| Crystal | Band-gap energy (eV) |
|---|---|
| Al₂Lu | 0 |
| LuC₂ | 0 |
| Lu0.5Dy0.5VO4 | 3.64 |
| Lu₂O₂Bi | 0 |
| LuIn₃ | 0 |
| Lu₂S₃ | 3.18 |
| Lu₂O₃ | 5.5 |
| Lu₃NbO₇ | 3.8 |
| AgLu(MoO₄)₂ | 3.08 |
| MgSe | 4.05 |